The bandgap of ZnRh2O4 (2.2 eV) is narrower than that of SmNbO4 (4.95 eV).

GaPO4 is an insulator whose bandgap is 7.1 eV.

Na3BiO4's bandgap is 2.61 eV.

The bandgap in Lu0.5Dy0.5VO4 amounts to 3.64 eV.

For LaVO3, the bandgap is about 1.1 eV.